formula, source, unit cell
ErVO3 (Pnma), measured, "a = 5.586 Å, b = 7.572 Å, c = 5.264 Å"
"CsNaMoH4O6 (P212121, 295 K)", measured, "a = 6.379 Å, b = 8.631 Å, c = 13.67 Å, 14.47 Å³ per atom"
AlF3 (R-3c), measured, "a = 4.931 Å, c = 12.446 Å, 10.92 Å³ per atom"
"MnH7C3NO7 (P212121, 293 K)", measured, "a = 7.812 Å, b = 7.961 Å, c = 13.173 Å, 10.78 Å³ per atom"
"Ga2Ru (Fddd, powder)", measured, "b = 8.19 Å, c = 8.712 Å"
CaCO3 (Pnma), measured, "a = 5.739 Å, b = 4.962 Å, c = 7.971 Å, 11.35 Å³ per atom"
"CeHC3O6 (Pna21, 120 K)", measured, "a = 7.328 Å, b = 6.743 Å, c = 10.816 Å, 12.15 Å³ per atom"
"Sr(RuO3)2 (P-31m, powder, 295 K)", measured, "a = 5.204 Å, c = 5.234 Å"
Ag2SO4 (Fddd), measured, "a = 5.83 Å, b = 10.27 Å, c = 12.68 Å, 13.56 Å³ per atom"
BHO2 (P21/c), measured, 8.88 Å³ per atom
"MgC20N2F28 (P-1, 100 K)", measured, 11.85 Å³ per atom
YbVO3 (Pnma), measured, "a = 5.566 Å, b = 7.545 Å, c = 5.232 Å, 10.99 Å³ per atom"
YbSn3 (Pm-3m), measured, a = 4.681 Å
EuP4HO12 (P-1), measured, 13.01 Å³ per atom
LaB6 (Pm-3m), measured, a = 4.155 Å
NdTe (Fm-3m), measured, "a = 6.249 Å, 30.50 Å³ per atom"